Sr2Sb2Se3O2 is known to have a gap of around 1.72 eV. For gallium tantalate, the gap is about 4.61 eV. $E_g$(disodium tin trioxide (Na2SnO3)) = 4.2 eV. $E_g$(Cu2OSeO3) = 2.5 eV.